lanthanum(III) iodide
Bandgap: 3.3 eV

CuLa₃GeS₇
Bandgap: 2.57 eV

lanthanum lutetium oxide
Bandgap: 5.6 eV

lanthanum monoantimonide
Bandgap: 0 eV